The valence and conduction bands of BaBrF are separated by 8.3 eV. BaMo₆Se₈ has no forbidden gap: it is a metal. It takes about 1.86 eV to lift an electron across the forbidden gap of Ba₂ThCu₂S₅. The valence and conduction bands of Ba₂YInTe₅ are separated by around 1.36 eV.